Experimental results

composition	value (lab-measured) [muB per Co]
In2O3 (Ia-3, film, 300 K): Room-temperature ferromagnetic saturation moment divided by the number of Co atoms, in an oxygen-deficient In2O3 film with 8.1% of In replaced by Co. It is not the Co ion's local moment: the authors find the Co2+ ions paramagnetic and assign this moment to electrons in oxygen-vacancy donor states	0.38
CoS2 (Pa-3, film, 10 K): Saturation moment per Co (±0.05) at 10 K, field in plane, of a (001)-textured CoS2 thin film made by sulfurizing 10 nm of Co metal (the source also calls the sulfide 10 nm thick, but reports no measurement of its thickness)	0.95